Values from experiment

When Bi4I2O5 (P21) is measured, the unit cell is 21.48 Å³ per atom.
Researchers measured BaCaGa4O8 (Imm2, 293 K) and found that its unit cell is a = 8.254 Å, b = 9.208 Å, c = 5.161 Å, 14.01 Å³ per atom.
Researchers measured CuAl0.5Cr0.5O2 (R-3m, 295 K) and found that its unit cell is a = 2.919 Å, c = 17.01 Å.
When V0.8Nb1.2SC (P63/mmc, 293 K) is measured, the unit cell is a = 3.245 Å, c = 11.273 Å.
When Sb2S6O21 (P-1) is measured, the unit cell is 13.51 Å³ per atom.
When Sr3B6O11F2 (P21, 293 K) is measured, the unit cell is 11.08 Å³ per atom.
Researchers measured BaFeSi4O10 (P4/ncc) and found that its unit cell is a = 7.516 Å, c = 16.077 Å, 14.19 Å³ per atom.
When K2Ca4Si8O21 (P-1, 298 K) is measured, the unit cell is 13.75 Å³ per atom.